LiNb0.3Ta0.7O3 is characterized by a band gap of 4.09 eV. How wide is the band gap in KH2PO4? It's 7.0 eV. Another example is Bi2Mo3O12, with a band gap of around 2.88 eV. Going from La3WO6Cl3 to BaLa4Ti4O15, the band gap rises from 3.84 eV to 3.85 eV. FeAgO2 has a band gap of 1.82 eV.